compound, source, unit cell
"LiB3O5 (Pna21, 123 K)", experimental, "a = 8.44 Å, b = 7.37 Å, c = 5.2 Å, 9.0 Å³ per atom"
Cs2Mo (Pnma), experimental, "a = 8.5 Å, b = 6.55 Å, c = 11.59 Å, 53.8 Å³ per atom"
YbCuSi (P63/mmc), experimental, "a = 4.13 Å, c = 7.15 Å"
"KC6O3NH6SBrCl (P21/c, 293 K)", experimental, 13.2 Å³ per atom
"MoB2 (P6/mmm, powder, 300 K)", experimental, a = 3.04 Å
"LuSeO3F (P21/c, 100 K)", experimental, "a = 6.48 Å, b = 6.81 Å, c = 7.06 Å"
Na2Al2Si3O10 (C2), experimental, 13.0 Å³ per atom
"LaFeO3 (Pnma, powder, orthorhombic perovskite)", experimental, "a = 5.56 Å, b = 7.86 Å, c = 5.56 Å"
"DyFeC2 (Amm2, polycrystal)", experimental, "a = 3.6 Å, b = 4.55 Å, c = 5.99 Å"
"Rb3RhCl6 (C2/c, powder)", experimental, "a = 24.96 Å, b = 7.57 Å, c = 12.23 Å"
CaAl2O4 (P21/c), experimental, 12.7 Å³ per atom
"MgH1.7F0.3 (P42/mnm, 300 K)", experimental, "a = 4.54 Å, c = 3.03 Å"
"Rb3CoNCl4O3 (Pnma, 173 K)", experimental, "a = 9.32 Å, b = 10.07 Å, c = 12.44 Å, 24.3 Å³ per atom"
"C8H4F3O3S (P-1, 100 K)", experimental, 11.3 Å³ per atom
YFeO3 (Pnma), experimental, "a = 5.59 Å, b = 7.6 Å, c = 5.27 Å, 11.2 Å³ per atom"
"C4H8O5N2 (P21/c, 210 K)", experimental, 9.2 Å³ per atom
NdCuGe (P6/mmm), experimental, "a = 4.27 Å, c = 3.88 Å"
"PtSn4 (Aea2, 298 K)", experimental, "a = 6.38 Å, b = 6.42 Å"
"Tb3Ga5O12 (Ia-3d, powder, cubic garnet, 300 K)", experimental, a = 12.34 Å
"Ba6Fe25S27 (Pm-3m, 150 K)", experimental, "a = 10.21 Å, 18.3 Å³ per atom"
LiTaGeO5 (C2/c), experimental, 12.6 Å³ per atom
"Re3Ge6.6Ga0.4 (Cmcm, doped, orthorhombic Re3Ge7 type, 300 K)", experimental, "a = 3.23 Å, b = 9.07 Å, c = 21.82 Å"
"Li3AsO4 (Pnma, powder)", experimental, b = 6.28 Å
"PH9AuC3I3 (P21/c, 143 K)", experimental, 16.4 Å³ per atom
"Sr3Fe2TeO9 (I4/m, 295 K)", experimental, "a = 5.56 Å, c = 7.88 Å"
"C7H7Cl2CuN7 (P-1, 173 K)", experimental, 12.4 Å³ per atom
"Sb2Se3 (R-3m, film, 5 layers)", experimental, a = 4.05 Å
"C9H9N2O3 (P1, 120 K)", experimental, 9.5 Å³ per atom
BaNiO2 (Cmcm), experimental, "a = 5.73 Å, b = 9.2 Å, c = 4.73 Å, 15.6 Å³ per atom"
Cr3RhN (Pm-3m), experimental, a = 3.85 Å
GdB2Rh3 (P6/mmm), experimental, "a = 5.4 Å, c = 3.11 Å, 13.1 Å³ per atom"
"CCl3 (Pnma, 305 K)", experimental, "a = 11.58 Å, b = 10.2 Å, c = 6.39 Å, 23.6 Å³ per atom"